compound, source, value [10^-5 strain]
"CrSBr (Pmmn, nanostructure, 20 nm, 2 K): Saturation magnetostriction of a suspended 20 nm CrSBr flake at 2 K: size of the in-plane strain change, averaged over a and b, when an out-of-plane field (saturating at 1.92 T) turns the layer-alternating antiferromagnet into the state with all Cr spins parallel. Given as a magnitude; the membrane's resonance frequency, and so its tension, is lower with the spins parallel", lab-measured, 1.7